Values from experiment

| formula | optical gap [eV], measured |
|---|---|
| Sb2O3 (Fd-3m, roughly, for indirect transitions, at an unstated temperature, by optical measurements) | 4.0 |
| GaCuO2 (Pna21, at an unstated temperature, by diffuse reflectance, on a powder) | 1.47 |
| Nd4Se3O4 (Amm2, roughly, at an unstated temperature, by diffuse reflectance) | 1.9 |
| V2O5 (Pmmn, powder, orthorhombic Pmmn, UV-vis diffuse reflectance, 300 K) | 2.11 |
| Hg3AsSe4Br (P63mc, taken as an indirect gap, at an unstated temperature, from a Tauc plot of absorption, on a single crystal) | 2.1 |
| BN (F-43m, monochromated STEM-EELS) | 10.1 |
| Cs3(Sb0.43Bi0.57)2Br9 (P-3m1, layered vacancy-ordered perovskite, UV-vis reflectance) | 2.11 |
| Cu2O (Pn-3m, film, optical absorption) | 2.1 |
| Ge0.66Sn0.34O2 (P42/mnm, ellipsometry) | 4.02 |
| Cd0.96Ga0.04O (Fm-3m, film, optical absorption) | 2.63 |
| Cu2O (Pn-3m, film, UV-vis absorption) | 2.35 |
| Sn0.95Co0.05O2 (P42/mnm, nanostructure, diffuse reflectance, 295 K) | 3.23 |
| Sn0.99Pt0.01O2 (P42/mnm, nanostructure, UV-vis absorption) | 3.3 |
| YAl3(BO3)4 (R32, ultraviolet transmission cutoff) | 7.5 |
| In1.816Sb0.184O3 (Ia-3, nanostructure, UV-visible absorption) | 3.4 |
| TeMo2Se3 (P63/mmc, 1 layer, photoluminescence peak) | 1.42 |